Table 5. Bandgap of some solids
Material	$E_g$ (eV)
Sn₃PO₅F	3.62
Ba₈Sn₄S₁₅	2.31